formula, source, Curie temperature [K]
"SmMn2Ge2 (I4/mmm, of the Mn moments, for Mn)", experimental, 345
"Mn5Ge3 (P63/mcm, roughly, from the magnetisation's steepest fall, on a single crystal)", experimental, 297
"Ni2MnAl (Fm-3m, roughly, of the Mn moments, for Mn)", experimental, 375
"MnNiSi (Pnma, of the Mn moments, for Mn)", experimental, 622
"DyCo3B2 (P6/mmm, of the Dy moments, by ac susceptibility, on a polycrystal, for Dy)", experimental, 21
"Cr2CuS4 (Fd-3m, of the Cr moments, for Cr)", experimental, 377
"Fe3Se4 (C2/m, roughly, from the magnetisation, on nanorods)", experimental, 323
"SrCoO3 (Pm-3m, roughly, on a single crystal)", experimental, 305
"Cs2AgF4 (Cmce, roughly, by SQUID magnetometry, on a powder)", experimental, 15
"GdInPd (P-62m, by magnetisation measurements)", experimental, 102
"Tb5Ni2In4 (Pbam, of the Tb moments, for Tb)", experimental, 125
BaYMn2O5 (P4/nmm), experimental, 167
"Ir3Nd (R-3m, from an Arrott plot)", experimental, 11
"Bi2Er6Mn (P-62m, by neutron diffraction)", experimental, 100
"Pu2Pt3Si5 (Ibam, from the heat capacity, on a single crystal)", experimental, 58
"URhGa (P-62m, from the heat capacity, on a single crystal)", experimental, 41